LiGe2N3
Band gap: 4.16 eV

Ge0.825Sn0.175
Band gap: 0.38 eV

Cr2Ge2Te6
Band gap: 0.6 eV

TlInGe2Se6
Band gap: 2.38 eV

CsSmGeSe4
Band gap: 2.2 eV

K2Ag2GeSe4
Band gap: 2.0 eV